Band gap
- Cs3Bi2I6Cl3: 2.07 eV
- Mn(BiTe2)2: 0.17 eV
- Bi0.5Y0.5VO4: 2.7 eV
- Bi3SbO7: 2.71 eV
- BiTeCl: 0.7 eV
- BiTaO4: 2.7 eV
- Bi2Zr2O7: 2.27 eV
- Cs3Bi0.96Sb1.04Br9: 2.47 eV
- Cs3Bi: 0.5 eV
- AgBiSe2: 0.6 eV